LuIn3 is a metal ($E_g$ = 0 eV). How wide is the forbidden gap in In(OH)3? It's approximately 5.15 eV. In3As2P and CuGa0.25In0.75Se2 have forbidden gaps of 0.7 and 1.13 eV, respectively. With a forbidden gap of around 1.32 eV, CuIn5Se8 is a semiconductor. How wide is the forbidden gap in InAs? It's 0.36 eV.